formula, source, unit cell
"Ba2YRuO6 (Fm-3m, powder, 2.8 K)", lab-measured, a = 8.324 Å
"Cu3Sb0.92In0.08Se4 (I-42m, 98.6% dense)", lab-measured, "a = 5.653 Å, c = 11.254 Å"
"LiH4C3O5S (P-1, 295 K)", lab-measured, 10.09 Å³ per atom
"H5C3N2 (P21/c, 163 K)", lab-measured, 8.27 Å³ per atom
"C3H4ON2 (P21/c, 293 K)", lab-measured, 9.26 Å³ per atom
"Ge0.98Zr0.005Te (R3m, doped, rhombohedral, hexagonal setting, 300 K)", lab-measured, "a = 4.166 Å, c = 10.661 Å"
As2O3 (P21/c), lab-measured, 15.41 Å³ per atom
"Ti0.25Hf0.75Te2 (P-3m1, 297 K)", lab-measured, "a = 3.899 Å, c = 6.611 Å"
"Nb2Cu3O8 (P-1, powder, 300 K)", lab-measured, "a = 5.183 Å, b = 5.483 Å, c = 6.012 Å"
"PrBS3 (Pna21, 295 K)", lab-measured, "a = 7.543 Å, b = 6.013 Å, c = 8.886 Å, 20.15 Å³ per atom"
Cu3B2O6 (P-1), lab-measured, 10.25 Å³ per atom
"KRb2InF6 (I4/m, powder, 270 K)", lab-measured, "a = 6.421 Å, c = 9.101 Å"